{"formula": "Cu2O (Pn-3m, 300 K)", "source": "experimental", "thermal conductivity [W/(m K)]": 5}